UPt2Ge2 is a metal (E_g = 0 eV).

UAs2 is a metal, with no gap.

The gap of UIrGa is 0 eV, as it is metallic.

UIr2Zn20 is a metal, with no gap.